{"formula": "TmCo2Ge2 (I4/mmm, powder)", "source": "measured", "unit cell": "a = 3.94 Å, c = 10.01 Å"}